## MnTe2 (Pa-3): Néel temperature of MnTe2, below which the Mn moments order as a non-collinear antiferromagnet (magnetic space group Pa-3, moments along the four <111> body diagonals)
Experimental results
value: 86.5 K

## Ba3Cr2O8 (R-3m): Cooperative Jahn-Teller (orbital ordering, R-3m to C2/c) transition temperature with 93% of the Ba replaced by Sr (Ba0.2Sr2.8Cr2O8): 242 K, against 70 K in Ba3Cr2O8 and 285 K in Sr3Cr2O8; the transition vanishes at intermediate Sr contents
Experimental results
value: 242 K

## Mn3Sn (P63/mmc, polycrystal): Curie temperature (ferromagnetic to paramagnetic) of Mn1.8Fe1.2Sn, with 40% of the Mn replaced by Fe
Experimental results
value: 351 K

## NbSe2 (P-6m2, film, 1 layer): Superconducting transition temperature (resistive midpoint; onset at 1.9 K, zero resistance at 0.46 K) of monolayer NbSe2 on bilayer graphene, lowered from 7.2 K in the bulk 2H crystal
Experimental results
value: 0.65 K

## LaCrSb3 (Pbcm): Ferromagnetic Curie temperature of single-crystal LaCrSb3 with V on 22% of the Cr sites (133 K without V)
Experimental results
value: 54 K

## MnCu2Sn (Fm-3m, polycrystal): Curie temperature of Cu2MnSn, below which the Mn moments order ferromagnetically (parallel)
Experimental results
value: 530 K

## Nb2CS (P63/mmc, polycrystal): Superconducting transition temperature, from resistivity, with a nominal 60% of the C replaced by B (Nb2SB0.6C0.4); it falls with boron content from 4.8 K in boron-free Nb2SC
Experimental results
value: 2.6 K

## MnPt3 (Pm-3m, polycrystal): Chemical order-disorder temperature of Mn0.5Cu0.5Pt3 (half of the Mn in MnPt3 replaced by Cu): disordered fcc above, Cu3Au-type (L1_2) order below
Experimental results
value: 1241 K

## AsS (P21/c, powder): Temperature at which realgar (P21/c) starts to turn into beta-As4S4 (C2/c) on stepwise heating; the change is sluggish and is complete at 573 K
Experimental results
value: 558 K

## Mn(BiTe2)2 (R-3m, film, 25 layers): Néel temperature of a bulk-like 25-septuple-layer MnBi2Te4 flake, A-type antiferromagnetic order
Experimental results
value: 24.5 K

## GdB6 (Pm-3m): Néel temperature (first-order transition to antiferromagnetic order) of unsubstituted GdB6, the x = 0 reference for Gd1-xLaxB6; at x = 0.27 this order is replaced by spin-glass freezing at 10.5 K
Experimental results
value: 15.5 K

## Ta7Fe6 (R-3m, powder): Néel temperature (approximate) of the Ta-Fe mu phase; the order is antiferromagnetic, reported as ferromagnetic Fe kagome planes stacked antiferromagnetically along the rhombohedral [111] axis
Experimental results
value: 320 K

## CrTe (P63/mmc, nanostructure, 69 nm): Ferromagnetic Curie temperature of a single (0001) CrTe crystal 69 nm thick, from the anomalous Hall effect; a 20 micrometre bulk crystal gave 330 K
Experimental results
value: 370 K

## Te2Pd (P-3m1): Superconducting transition temperature at its maximum, under about 0.91 GPa of hydrostatic pressure, up from 1.64 K at ambient pressure; it then falls to 1.27 K at 2.5 GPa
Experimental results
value: 1.91 K

## Zr(MnGe)6 (P6/mmm, powder): Néel temperature (antiferromagnetic order) of ZrMn6Ge5.6Ga0.4, with Ga in place of 0.4 of the 6 Ge atoms (640 K without Ga)
Experimental results
value: 611 K

## VTe2 (P-3m1, film, 10 layers): Lower of two possible charge-density-wave transition temperatures in a VTe2 film about ten layers thick, seen as a resistance anomaly (period of the order unknown)
Experimental results
value: 135 K

## AlNi (Pm-3m): Néel temperature (conical antiferromagnetic order) of B2 NiAl with half of the Al replaced by Mn, NiAl0.5Mn0.5
Experimental results
value: 313 K

## EuO (Fm-3m, film, 1.5 nm): Ferromagnetic Curie temperature of an unstrained (0.0% mismatch) 1.5 nm (001) EuO film, the reference for a film of the same thickness under +1.0% biaxial tensile strain
Experimental results
value: 56 K

## MnCoGe (P63/mmc, powder): Temperature at which orthorhombic Pnma transforms to hexagonal P63/mmc on heating, with 90% of Co replaced by Ni (close to MnNiGe); up from the minimum of 290 K at 50-58% Ni
Experimental results
value: 442 K

## NbTe2 (P-3m1): Lower bound, not a transition point, on the temperature at which monoclinic C2/m (1T'') NbTe2 would turn into trigonal octahedral 1T: on heating from room temperature no transition peak appears and C2/m persists until the crystals decompose at about this temperature
Experimental results
value: 800 K

## Sn7Ru3 (Im-3m): Onset temperature of the superconducting transition that appears when a quarter of the Sn in Ru3Sn7 is replaced by Sb (Ru3Sn5.25Sb1.75); undoped Ru3Sn7 shows no superconductivity down to 2 K
Experimental results
value: 4.2 K

## FeB (Pnma): Ferromagnetic Curie temperature of unsubstituted beta-FeB (x = 0 reference for Fe1-xNixB)
Experimental results
value: 590 K

## CrGeTe3 (R-3, film, 3 layers): Ferromagnetic transition temperature of a three-layer sheet in a 0.065 T perpendicular field (it rises to 49 K in 0.3 T)
Experimental results
value: 35 K

## MnSnPt (F-43m): Ferromagnetic Curie temperature of undoped MnPtSn, the x = 0 reference of the MnPt1-xIrxSn series
Experimental results
value: 326 K